Table 1. Bandgap of some solids
Material	Eg (eV)
In2O3	2.8
Ca3WO6	3.6
NaAl(MoO4)2	4.5
SbO2	3.26
Sr2InSbO6	4.2
NdHfO2N	3.4